CsZnLaTe3 is characterized by a band gap of 2.12 eV. PbTe0.6Se0.35S0.05 is a narrow-gap material. Its band gap is 0.31 eV.